Experimental results

formula, source, Néel temperature [K]
"CdCr2O4 (Fd-3m, from the specific heat, on a single crystal)", measured, 7.8
"EuPd2Sb2 (P4/nmm, by heat capacity, on a single crystal)", measured, 6.1
Ca2CoSi2O7 (P-421m), measured, 6
FeCl2 (R-3m), measured, 24
FeBr2 (P-3m1), measured, 14.2
"ErGe2Pt (Immm, by neutron diffraction and magnetometry)", measured, 2.8
"EuAuAs (P63/mmc, by magnetic susceptibility and heat capacity, on a single crystal)", measured, 6
"GdCrO3 (Pnma, of the Cr moments, by neutron diffraction, on a powder, for Cr)", measured, 170
"Fe2GeO4 (Fd-3m, by neutron diffraction, on a powder)", measured, 8.6
BaYFe2O5 (P4/mmm), measured, 425
"AgCrO2 (R-3m, roughly, from the magnetic susceptibility, on a polycrystal)", measured, 21
"PrFeAsO (P4/nmm, roughly, of the Fe moments, by neutron diffraction, on a polycrystal, for Fe)", measured, 127